Band-gap energy
- RbMoO₃(IO₃): 3.1 eV
- ThSeO: 1.65 eV